Values from experiment

- KBr (Fm-3m, 298 K): Grüneisen parameter (experimental) 1.45
- CsI (Pm-3m, 298.15 K): Grüneisen parameter (experimental) 2
- MgAl2O4 (Fd-3m, 300 K): Grüneisen parameter (experimental) 1.17
- NaI (Fm-3m, 298.15 K): Grüneisen parameter (experimental) 1.59
- NaF (Fm-3m, 295 K): Grüneisen parameter (experimental) 1.5
- V (Im-3m, 295 K): Grüneisen parameter (experimental) 1.3
- MgO (Fm-3m, 300 K): Grüneisen parameter (experimental) 1.54
- Mo (Im-3m, 295 K): Grüneisen parameter (experimental) 1.45
- Fe (Im-3m, 298 K): Grüneisen parameter (experimental) 1.7
- KI (Fm-3m, 298.15 K): Grüneisen parameter (experimental) 1.63
- Sb2Te3 (R-3m, polycrystal, 295 K): Grüneisen parameter (experimental) 1.7